| Material | Band gap (eV) |
|---|---|
| Ti0.99Sn0.01O2 | 3.32 |
| Sr₃Fe₂Cl₂O₅ | 2.2 |
| Ca0.95Mn0.05MoO4 | 3.76 |
| Sr₂V₂O₇ | 2.97 |